Reported measurements

Sr2LuRuO6 (P21/c, powder) | lab-measured | unit cell a = 5.733 Å, b = 5.735 Å
LiNbO3 (R3c, ferroelectric R3c, hexagonal setting) | lab-measured | unit cell a = 5.146 Å, c = 13.859 Å
MnSe (Fm-3m, powder) | lab-measured | unit cell a = 5.463 Å
Mg0.98Ni1.02SiO4 (Pnma, 295 K) | lab-measured | unit cell a = 10.183 Å
FeNiPt2 (P4/mmm) | lab-measured | unit cell a = 2.731 Å, c = 3.641 Å
HgGa2Se4 (I-4) | lab-measured | unit cell a = 5.693 Å, c = 10.826 Å
Ba2FeWO6 (I4/mmm) | lab-measured | unit cell a = 5.745 Å, c = 8.111 Å, 13.38 Å³ per atom
LaPdSn (Pnma) | lab-measured | unit cell a = 7.638 Å, b = 4.735 Å, c = 7.994 Å
Ti4SiC3 (P63/mmc, film, 90 nm) | lab-measured | unit cell a = 3.05 Å, c = 22.67 Å
NaZn4As3 (R-3m, 200 K) | lab-measured | unit cell a = 4.169 Å, c = 32.86 Å, 20.61 Å³ per atom
Cr2TeO6 (P42/mnm, powder, 4 K) | lab-measured | unit cell a = 4.545 Å, c = 8.995 Å
Li2Si2O5 (Ccc2, powder) | lab-measured | unit cell a = 5.82 Å, b = 14.625 Å, c = 4.781 Å
RbH2C3BrO3 (P21/c, 293 K) | lab-measured | unit cell 14.44 Å³ per atom
Ca11Sn3C8 (P21/c, 296 K) | lab-measured | unit cell 21.93 Å³ per atom
TbCuSb2 (P4/nmm) | lab-measured | unit cell a = 4.253 Å, c = 9.879 Å, 22.33 Å³ per atom
CuInS2 (I-42d) | lab-measured | unit cell a = 5.51 Å, c = 11.06 Å
BaH2N2O5 (P65) | lab-measured | unit cell a = 7.075 Å, c = 17.891 Å, 12.93 Å³ per atom
NbRhSi (Pnma) | lab-measured | unit cell a = 6.376 Å, b = 3.743 Å, c = 7.283 Å
SmAl20Cr2 (Fd-3m, 293 K) | lab-measured | unit cell a = 14.484 Å, 16.51 Å³ per atom
V (Im-3m) | lab-measured | unit cell a = 3.027 Å, 13.86 Å³ per atom
Y2Fe17N3.1 (R-3m, 10 K) | lab-measured | unit cell a = 8.671 Å, c = 12.724 Å
LaB6 (Pm-3m, powder, cubic hexaboride, 300 K) | lab-measured | unit cell a = 4.156 Å
NdAu4Cd2 (I4/mmm, powder) | lab-measured | unit cell a = 7.118 Å
EuAu5In (I4/mmm) | lab-measured | unit cell a = 7.174 Å, c = 5.442 Å